| Crystal | Eg (eV) |
|---|---|
| InTlSnS₄ | 1.8 |
| LiBa₂InS₄ | 3.05 |
| Ag₅P(S₂Cl)₂ | 2.71 |
| palladium phosphide sulfide (PdPS) | 1.4 |